compound & method & value [K/GPa] \\
\hline
V (Im-3m): Initial slope dTm/dP of the melting temperature of bcc vanadium near zero pressure (positive: melting point rises with pressure), from isobaric-heating measurements & experiment & 32.6 \\
Ni (Fm-3m): change of the melting point per unit of pressure, dT/dP (negative: pressure lowers it), initial slope near zero pressure & experiment & 28 \\
EuMgAg (Pnma, polycrystal): change of the Curie temperature with hydrostatic pressure & experiment & 3.5 \\
NiO (Fm-3m): Pressure slope dTN/dP of the antiferromagnetic Néel temperature of NiO, which is 523 K at ambient pressure (positive: it rises on compression) & experiment & 7.33 \\